Table 1. Band gap of some solids
Material	Eg (eV)
triiron tetraselenide (Fe3Se4)	0
Tl2In2SeS3	2.19
scandium(III) selenide	2.13
LaOCuSe	2.8
Cu3SbSe4	0.31
GaSe0.32Te0.68	1.77
copper manganese tin selenide	0.88
Tl2Ge2Se5	2.0
Sm4Se3O4	1.9
GeS0.15Se0.85	1.21